| Material | E_g (eV) |
|---|---|
| Ti0.99Sn0.01O2 | 3.32 |
| SmFeO3 | 2.06 |
| Ba3In2O5Cu2S0.5Se1.5 | 1.44 |
| Eu2CuO4 | 1.7 |